The bandgap is 2.52 eV for SbI3(S8)3, 0.7 eV for VI3, 2.53 eV for TlPb2Br3I2, 1.58 eV for C24H56BiI9N4, 1.65 eV for CsSnIBr2, 1.32 eV for TeI (α), 2.32 eV for PbI2, 2.62 eV for Cs2SnI2Cl2, 3.04 eV for Cs2PbI2Cl2 and 1.4 eV for CuTeI.